Fe₂Ge₂La has a bandgap of 0 eV. It is a metal. What is the bandgap of Fe? It has none, as it is a metal. Fe1.4Ga0.6O3's bandgap is 2.46 eV. The bandgap of HoFe0.5Cr0.5O3 is about 1.94 eV. Take the bandgap of GdFeO₃ to be about 2.21 eV. It takes about 0.85 eV to lift an electron across the bandgap of FeSi₂. What is the bandgap of FeTa₃S₆? It has none, as it is a metal. FePS is known to have a bandgap of 0.25 eV. Take the bandgap of FeSi to be 0.06 eV. Na₃Sn₂ClF₆ is a wide-gap material with a bandgap of about 3.88 eV.